Cuprous ferrite is known to have a band gap of 1.5 eV. FePS is a narrow-gap material with a band gap of 0.25 eV. UFe2Si2 is a metal (Eg = 0 eV). With a band gap of about 2.8 eV, yttrium iron garnet is a semiconductor. NaIn0.9Fe0.1O2 possesses a band gap of 2.8 eV. The accepted value for the band gap of AgFeSe2 is around 0.23 eV.